CFe2Si2Y2 has an energy gap of 0 eV. It is a metal.

YMO ($E_g$ = 1.28 eV) is a semiconductor.